The valence and conduction bands of In2O3 are separated by 2.8 eV. The accepted value for the band gap of CuIn5S8 is about 1.3 eV.